[experimental] Ta (Im-3m, 300 K): Volume per atom of bcc Ta compressed to 50.2 GPa in helium at 300 K (1986 ruby scale), down from 18.033 A^3 at ambient pressure: value = 14.919 A^3/atom
[experimental] Ta (Im-3m, 300 K): Volume per atom of bcc Ta compressed to 20.8 GPa in helium at 300 K (1986 ruby scale), down from 18.033 A^3 at ambient pressure: value = 16.449 A^3/atom